Laboratory data

When RbH3C4O4Cl4 (P-1, 295 K) is measured, the unit cell is 16.44 Å³ per atom.